Dinickel boride (Ni₂B) has a band gap of 0 eV. It is a metal.

For ruthenium diboride (RuB₂), the band gap is zero.

Nb₃B₄ is a metal, with no band gap.

Hafnium monoboride is a metallic conductor, and has no band gap.

What is the band gap of Cr₃B₂? It has none, as it is a metal.

Y₂Fe₁₄B is a metal, with no band gap.